Li3TaO4
Band gap: 4.65 eV

LiBi4Nb3O14
Band gap: 3.0 eV